CePd₅Al₂
Forbidden gap: 0 eV

Ta₂Al
Forbidden gap: 0 eV

Al₂Ru
Forbidden gap: 0.3 eV

VNi₂Al
Forbidden gap: 0 eV